Bandgap
- BaBiBS₄: 2.34 eV
- BaZnBO₃F: 5.56 eV
- Cu₂BaSiSe₄: 2.62 eV
- Li₂BaSnSe₄: 2.18 eV
- Ba₂SnSe₃F₂: 2.49 eV
- BaSn₂S₅: 2.35 eV